Laboratory data

NiS (P63/mmc): Solubility limit of Se replacing S in NiAs-type NiS1-ySey; below this limit both hexagonal lattice constants a and c grow as y rises | experimental | value 0.2 Se fraction y on the S site